[measured] Ni(HO)2 (P-3m1, powder, 295 K): highest zone-centre phonon = 3639 cm⁻¹